Reported measurements

## ZnTe (F-43m): Linear pressure coefficient of the direct band gap E0 of zinc-blende ZnTe at room temperature. Positive means the gap widens under hydrostatic compression, here by 0.104 eV per GPa at zero pressure, from the fit E0 = 2.27 eV + 0.104 P - 0.0028 P^2 (P in GPa) up to the transition at 9.4 GPa
Measured results
value: 10.4 10^-2 eV/GPa